Measured properties

As measured, K7NbAs4 (Pmn21) is found to have a unit cell of b = 9.16 Å.
NiCo2S4 (Fd-3m, powder) was studied experimentally, and its unit cell equals a = 9.38 Å.
As measured, NbS2 (R3m, 3-layer polytype) is found to have a unit cell of a = 3.33 Å, c = 17.91 Å.
As measured, ThBi (Pm-3m) is found to have a unit cell of a = 3.91 Å.
TlAs3PbS6 (Fdd2) was studied experimentally, and its unit cell equals a = 15.48 Å, b = 47.45 Å, c = 5.85 Å, 24.4 Å³ per atom.
CeCd3P3 (P63/mmc, powder, hexagonal ScAl3C3-type, 300 K) was studied experimentally, and its unit cell equals a = 4.28 Å, c = 20.97 Å.
As measured, AgCNO (Cmcm) is found to have a unit cell of a = 3.88 Å, b = 10.75 Å, c = 5.8 Å.
As measured, LaSbAu (P63/mmc, 295 K) is found to have a unit cell of a = 4.64 Å, c = 16.83 Å, 26.1 Å³ per atom.
As measured, TlPO3 (P21/c, 296 K) is found to have a unit cell of a = 6.3 Å.
As measured, Sc2Si2O7 (Fd-3m, powder) is found to have a unit cell of a = 9.29 Å.
Bi2O3 (P-421c) was studied experimentally, and its unit cell equals a = 7.74 Å, c = 5.64 Å, 16.9 Å³ per atom.
As measured, H6C2NO2 (P2/c, 298 K) is found to have a unit cell of 8.1 Å³ per atom.
C3H15PN6S (P63, 100 K) was studied experimentally, and its unit cell equals a = 9.12 Å, c = 7.11 Å, 9.9 Å³ per atom.
DyAl2 (Fd-3m, powder) was studied experimentally, and its unit cell equals a = 7.84 Å.
As measured, CuBiS2 (Pnma) is found to have a unit cell of a = 6.13 Å, b = 3.91 Å, c = 14.55 Å, 21.8 Å³ per atom.
As measured, Si0.86Ge0.14C (F-43m, film) is found to have a unit cell of a = 4.42 Å.